Table 9. Gap of some solids
Material	E_g (eV)
MgSe	4.05
CuInS0.4Se1.6	0.99
Zn0.92Cd0.08Se	2.61
SrHgGeSe₄	2.42
AgIn₅Se₈	1.1
Cu1.96Zn0.99Ge0.28Si0.74Se4	1.86
NaK₃Sn₃Se₈	2.2
Cu2GeS1.8Se1.2	1.43
InSe	1.25
PdSbSe	0